The band-gap energy is 0 eV for UPdIn, 0 eV for UIr3B2, 0 eV for UPd2Al3, 0 eV for USn3, 0 eV for URhGe, 0 eV for UAsTe, 0 eV for UB4, 0 eV for U2Co3Si5, 0 eV for UNi2 and 0 eV for UAl2.